The band-gap energy is 4.83 eV for RbPb2Cl5 and 0.3 eV for PbSe0.5Te0.5.